Experimental results

Experiments find that CoSb2 (P21/c, 1.3e+20 carriers per cm³, Hall, 295 K) has a hole mobility of 72 cm²/(V s).

Experiments find that Ge0.975Cr0.025Te (R3m, 2.6e+20 carriers per cm³, Hall, 295 K) has a hole mobility of 10 cm²/(V s).